The bandgap is 0 eV for Cd3Mg, 2.82 eV for Cd0.45Mg0.55Se, 4.88 eV for Li2Cd3(SeO3)4 and 0 eV for Ag5Cd8.